What is the bandgap of K? It has none, as it is a metal. The bandgap of KHfCuSe3 (1.3 eV) is narrower than that of K4GeSe4 (2.46 eV). Consider K2TeI6, which has a bandgap of 1.38 eV. KCu4Se3 is metallic, so its bandgap is 0 eV. The conduction band of KTbSe4 lies 1.65 eV above its valence band.